Measured properties

FeSi (P213, polycrystal): Spontaneous ferromagnetic moment per Ru atom, extrapolated to zero field and 0 K, when 10% of the Fe in FeSi is replaced by Ru (Fe0.9Ru0.1Si) by measurement -> value 0.06 muB per Ru atom